Ge0.825Sn0.175 is a narrow-gap material with a band gap of about 0.38 eV. $E_g$(ZnSnP14) = 1.6 eV. For NpSn3, the band gap is zero. Take the band gap of GeSnS3 to be 2.23 eV.